Measured properties

According to lab measurements, Rh (Fm-3m) has a Vickers hardness of 1.27 GPa.
According to lab measurements, Fe2Cu6SnS7.88Se0.12 (P-4m2, load 0.49 N) has a Vickers hardness of 2.35 GPa.
According to lab measurements, V3.04Ge0.96 (Pm-3n) has a Vickers hardness of 11.1 GPa.
According to lab measurements, ReB2 (P63/mmc) has a Vickers hardness of 26.6 GPa.
According to lab measurements, Fe3C (Pnma, (100) face, load 0.49 N, 295 K) has a Vickers hardness of 11.1 GPa.
In the laboratory, Na2CO3 (C2/m, load 0.98 N) shows a Vickers hardness of 1.72 GPa.
In the laboratory, MnO2H (P21/c, load 0.98 N) shows a Vickers hardness of 7.22 GPa.
According to lab measurements, AgBiS2 (P-3m1, load 0.49 N) has a Vickers hardness of 0.738 GPa.
In the laboratory, Lu3Al5O12 (Ia-3d, polycrystal) shows a Vickers hardness of 14.2 GPa.
In the laboratory, Sn (I41/amd, polycrystal, load 0.49 N, 298 K) shows a Vickers hardness of 0.0647 GPa.
According to lab measurements, FeNi (Fm-3m, load 4.9 N) has a Vickers hardness of 1.07 GPa.
According to lab measurements, Tl9.4Sm0.6Te6 (I4/mcm, load 0.196 N) has a Vickers hardness of 1.15 GPa.